It takes about 1.59 eV to lift an electron across the band gap of Pb19As26S58.

PbTe0.45Se0.35S0.2 has a band gap of 0.34 eV.

Another example is Pb0.4Ca0.3Sr0.3MoO4, with a band gap of about 3.4 eV.

TaPbS2 is a metal, with no band gap.

PbTe0.6Se0.35S0.05 is a narrow-gap material. Its band gap is around 0.31 eV.

Pb3P2S8 is a semiconductor whose band gap is 2.4 eV.

PbSnS3 is a semiconductor whose band gap is 1.05 eV.

For Pb0.91Ge0.09Se, $E_g$ = 0.28 eV.

For Ag5Pb2O6, the band gap is zero.

The conduction band of Tl4PbTe3 lies 0.19 eV above its valence band.